Table 9. Band gap of some solids
Material	$E_g$ (eV)
KCaF3	10.86
CaSe	3.85
Ca3Ir4Ge13	0
Ca2CuO3	1.7
CaIr2	0
CaAlSiN3	4.91